Measured properties

RbThCuS3 (Cmcm) by measurement -> unit cell a = 4.089 Å, b = 14.451 Å, c = 10.532 Å